| Compound | Eg (eV) |
|---|---|
| Ti₄Ir₂O | 0 |
| CaIrSi₃ | 0 |